Another example is NiPS3, with a band gap of around 1.6 eV.

TaP is a metal (E_g = 0 eV).